Cr3Rh is a metallic conductor, and has no energy gap. Nb3Rh is a metal (Eg = 0 eV). The energy gap of rhodium monophosphide is 0 eV, as it is metallic. Another example is rhodium diselenide, with an energy gap of approximately 0.6 eV. What is the energy gap of URhGa? It has none, as it is a metal. CeRhSi2 has an energy gap of 0 eV. It is a metal. Zr75Rh25 has an energy gap of 0 eV. It is a metal. LaRh2As2 has no energy gap: it is a metal. The energy gap of La2Rh3Ge5 is 0 eV, as it is metallic. Hf2Rh has an energy gap of 0 eV. It is a metal.